Cd₂Hg₂Br₂S₂ (Eg = 2.41 eV) is a semiconductor. The accepted value for the band gap of CdS (wurtzite) is about 2.42 eV. Cd0.9766Zn0.0234Te is a semiconductor with a band gap of approximately 1.51 eV. The valence and conduction bands of CdSb are separated by around 0.45 eV. It takes 3.13 eV to lift an electron across the band gap of Sr₂CdGe₂OS₆. Ca₂CdTeO₆ possesses a band gap of around 3.9 eV.